$E_g$(AgI (wurtzite)) = 3.0 eV.

The bandgap of AgIn2 is 0 eV, as it is metallic.

AgMo6Se8 has no bandgap: it is a metal.

The conduction band of Ag2SnSe3 lies around 0.81 eV above its valence band.

With a bandgap of about 4.0 eV, AgCNO is a wide-gap material.

For AgMg3, the bandgap is zero.

AgBi has no bandgap: it is a metal.

The bandgap in RbAgSe4 amounts to approximately 1.58 eV.

The valence and conduction bands of AgLaSiS4 (P21/c) are separated by 3.33 eV.

The conduction band of Ag6Ge10P12 lies around 0.76 eV above its valence band.